Task: give the experimental result for Ni3B7BrO13 (Pca21).
Answer: unit cell a = 8.522 Å, b = 8.513 Å, c = 12.041 Å, 9.10 Å³ per atom

Q: What unit cell has been measured for C6H7ClN (P-1, 120 K)?
A: 9.91 Å³ per atom.

Task: give the experimental result for K2S2NO7 (P-1).
Answer: unit cell 14.10 Å³ per atom

Q: What unit cell has been measured for KAgC2S2N2 (Pbca, 293 K)?
A: a = 6.719 Å, b = 18.024 Å, c = 10.826 Å, 20.49 Å³ per atom.

Task: give the experimental result for Na2CuC2O6 (P21/c, 120 K).
Answer: unit cell 11.52 Å³ per atom

Q: What unit cell has been measured for NpAl4 (Imma)?
A: a = 4.42 Å.

Q: What unit cell has been measured for NaClO3 (P213, 295 K)?
A: a = 6.576 Å.

Q: What unit cell has been measured for Cs3NdMo3O12 (Pnma)?
A: a = 9.177 Å, b = 6.363 Å, c = 25.842 Å, 19.86 Å³ per atom.

Task: give the experimental result for Ni2P2C6O9 (P-43m).
Answer: unit cell a = 8.811 Å, 18.00 Å³ per atom

Q: What unit cell has been measured for C7H6ClN5Zn (Cc, 296 K)?
A: 11.95 Å³ per atom.

Q: What unit cell has been measured for Au2Pb (Fd-3m, powder, cubic Laves phase, 300 K)?
A: a = 7.911 Å.

Task: give the experimental result for PrFeAsO (P4/nmm).
Answer: unit cell a = 3.985 Å, c = 8.595 Å, 17.06 Å³ per atom

Q: What unit cell has been measured for Na2Zr(CuS2)2 (C2/m, 113 K)?
A: a = 13.657 Å, b = 3.72 Å, c = 7.025 Å.

Task: give the experimental result for TbCo4Al (P6/mmm, 295 K).
Answer: unit cell a = 4.973 Å, c = 4 Å

Q: What unit cell has been measured for C10H16I4N2PbS2 (Pbca, orthorhombic Ruddlesden-Popper, high-temperature phase, 300 K)?
A: c = 29.08 Å.

Q: What unit cell has been measured for TmTiSi (P4/nmm, powder)?
A: c = 7.446 Å.